Laboratory data

[experimental] CoCrO4 (Cmcm, powder): unit cell = a = 5.524 Å, b = 8.308 Å
[experimental] C6H4O2SCl2 (P21/c, 298 K): unit cell = 13.46 Å³ per atom
[experimental] RuTe2 (Pnnm): unit cell = a = 5.292 Å, b = 6.404 Å, c = 4.012 Å
[experimental] NaMnSi2O6 (C2/c): unit cell = 10.60 Å³ per atom
[experimental] YCrO3 (Pnma, powder, orthorhombic distorted perovskite, Pnma setting, 300 K): unit cell = a = 5.522 Å, b = 7.547 Å, c = 5.252 Å
[experimental] Hf4.1Fe0.9P (P4/mcc): unit cell = c = 5.246 Å
[experimental] CdNiH8C6S6N8 (P21/c, 90 K): unit cell = 15.02 Å³ per atom
[experimental] BaRu4Sb12 (Im-3, powder): unit cell = a = 9.315 Å